The conduction band of Cs2PtBr6 lies around 1.88 eV above its valence band. With a band gap of 2.41 eV, CsPbBr2.4Cl0.6 is a semiconductor. The band gap in CsTe2O6 amounts to 1.36 eV. CsSnBr2Cl is a semiconductor. Its band gap is 2.1 eV. Cs2Ag2SnS4 (Eg = 2.72 eV) is a semiconductor. CsPbBr0.6Cl2.4 and Cs3Sb0.26Bi1.74Cl9 have band gaps of 2.79 and 2.95 eV, respectively. Cs4Cd(BiCl6)2 is characterized by a band gap of 3.2 eV. For CsAl0.33W1.67O6, Eg = 3.5 eV. With a band gap of 2.81 eV, Cs2Hg3S4 is a semiconductor.